TaGe0.5Si1.5 has a band gap of 0 eV. It is a metal.

Ce2Re3Si5 has a band gap of 0 eV. It is a metal.

The band gap of Cu2.03Zn1.04Ge0.66Si0.31Se4 is approximately 1.47 eV.

Consider Na2In2SiS6, which has a band gap of 3.27 eV.

Another example is Sr3SiO, with a band gap of about 0.84 eV.

Take the band gap of LaN5Si3 to be about 4.5 eV.